Laboratory data

When Lu3Co29Si4B10 (P4/nmm) is measured, the unit cell is a = 11.164 Å, c = 7.843 Å, 10.63 Å³ per atom.
When BiFeO3 (R3c, rhombohedrally distorted perovskite, hexagonal setting) is measured, the unit cell is a = 5.571 Å, c = 13.858 Å.
When BN (F-43m) is measured, the unit cell is a = 3.615 Å, 5.91 Å³ per atom.
Researchers measured Si0.026Ge0.974O2 (P3121) and found that its unit cell is a = 4.983 Å, c = 5.634 Å.
When C11H9N3O (P-1, 173 K) is measured, the unit cell is 9.69 Å³ per atom.
When CsSb (P212121) is measured, the unit cell is a = 7.345 Å, b = 7.575 Å, c = 13.273 Å, 46.16 Å³ per atom.
Researchers measured Ba2Nd2Fe4O11 (Pmna) and found that its unit cell is a = 15.542 Å, b = 3.906 Å, c = 7.977 Å, 12.74 Å³ per atom.
When Bi2Mo2O9 (P21/c) is measured, the unit cell is 14.81 Å³ per atom.
Researchers measured NaSi0.5Ge0.5 (C2/c) and found that its unit cell is a = 12.21 Å, b = 6.62 Å, c = 11.22 Å.
Researchers measured Ti2CS (P63/mmc) and found that its unit cell is a = 3.21 Å, c = 11.2 Å, 12.49 Å³ per atom.
Researchers measured CrN (Fm-3m, cubic rock salt, 300 K) and found that its unit cell is a = 4.15 Å.
When UAl4 (Imma, powder) is measured, the unit cell is a = 4.396 Å, b = 6.251 Å, c = 13.699 Å.